Another example is Cs3ZnI5, with a gap of 4.33 eV.

For Cs3Sb0.26Bi1.74Cl9, the gap is about 2.95 eV.

CsZnHoTe3 is a semiconductor whose gap is 2.12 eV.

What is the gap of CsSnIBr2? It is 1.65 eV.